HfNiSn is a narrow-gap material with a band gap of around 0.49 eV. Hf₃Ge has a band gap of 0 eV. It is a metal. HfOsP is a metal ($E_g$ = 0 eV). BaHfN₂ exhibits a band gap of about 2.17 eV. For Hf₂Se₃S, $E_g$ = 1.35 eV. What is the band gap of HfSiS? It has none, as it is a metal.